- Al3Ni2 (P-3m1, 613 K): Equilibrium solubility limit of Zn in Al3Ni2 at 340 °C, approximate, as atomic % of all atoms (a solubility, not an enthalpy): value (experimental) 2 at.% Zn
- V (Im-3m, 1073 K): Solid solubility limit of Zn in bcc V at 800 °C (the most Zn that dissolves at equilibrium; it rises with temperature): value (experimental) 2.9 at.% Zn